| Material | Eg (eV) |
|---|---|
| strontium gallium sulfide | 4.4 |
| Ga0.999Eu0.001N | 3.39 |
| cadmium gallium sulfide | 3.44 |
| GaTe0.6Se0.4 | 1.78 |
| Ga0.997B0.003Se | 1.96 |
| Sr2GeGa2S6O | 3.15 |
| BGGS | 3.26 |
| MgGa2Se4 (I-4) | 2.96 |
| GaP0.5As0.5 | 2.03 |
| BaGa2SiSe6 | 2.88 |